Table 8. Band gap of some solids
Material	Eg (eV)
Pd3Ag2S	0
PdSSe	0.65
PuPd3	0
Pd2SnTm	0
PdSbSe	0
PdSi	0